Measurements on CeNiC2 (Amm2, orthorhombic CeNiC2 type, for Ce) yield an ordered moment of 0.25 μB.
By experiment, one obtains for Mn2CoGa (F-43m, for Mn, 295 K) an ordered moment of 3.2 μB.
Measurements on Ca2CoTeO6 (P21/c, at 2.2 K, by neutron diffraction, on a powder, for Co) yield an ordered moment of 2.37 μB.
Measurements on Mn2V2O7 (P-1, alpha, triclinic, for Mn, 4 K) yield an ordered moment of 5.19 μB.
By experiment, one obtains for Ba2FeSi2O7 (P-421m, powder, tetragonal, for Fe) an ordered moment of 2.95 μB.
Measurements on CsNiCl3 (P63/mmc, for Ni) yield an ordered moment of 1.1 μB.
By experiment, one obtains for CeSnPt (Pnma, the root mean square of a modulated moment, at 2 K, by neutron diffraction, on a single crystal, for Ce) an ordered moment of 0.84 μB.
By experiment, one obtains for LaCrSb3 (Pbcm, for Cr, 2 K) an ordered moment of 1.61 μB.
By experiment, one obtains for SrCo1.974Ni0.026As2 (I4/mmm, for Co, 2 K) an ordered moment of 0.035 μB.
Measurements on MgV2O4 (I-4m2, tetragonally distorted spinel, for V) yield an ordered moment of 0.47 μB.
By experiment, one obtains for Ba2NiOsO6 (P-3m1, powder, for Os, 5 K) an ordered moment of 0.34 μB.
Measurements on TbMnSi (P4/nmm, powder, for Tb, 2 K) yield an ordered moment of 8.45 μB.
Measurements on CeAuAl3 (I4mm, at 0.3 K, by neutron diffraction, on a powder, for Ce) yield an ordered moment of 1.05 μB.
By experiment, one obtains for Co4N (Pm-3m, film, for Co, 17 K) an ordered moment of 1.75 μB.
Measurements on LuSc(FeO3)2 (P63cm, for Fe, 5 K) yield an ordered moment of 3.5 μB.
By experiment, one obtains for NdCoAsO (P4/nmm, powder, tetragonal ZrCuSiAs-type (1111), for Co, 1.7 K) an ordered moment of 0.26 μB.